| Compound | Eg (eV) |
|---|---|
| CuAl0.5Ga0.5O2 | 2.84 |
| K0.3MoO3 | 0.15 |